$E_g$(Na2Te3Mo3O16) = 2.95 eV.

Consider Gd2FeSbO7, which has a forbidden gap of 2.15 eV.

The conduction band of Sr2Ni0.8Zn0.2TeO6 lies 3.76 eV above its valence band.

Another example is Li0.031Ni0.969O, with a forbidden gap of around 3.84 eV.